Q: What migration barrier has been measured for Li2PNO2 (Cmc21, of conduction, which may include making the defects, by impedance spectroscopy, on a pressed pellet, for Li)?
A: 0.6 eV.

Q: What migration barrier has been measured for LiGa (Fd-3m, around 175 K, from ⁷Li NMR spin–lattice relaxation, for Li)?
A: 0.11 eV.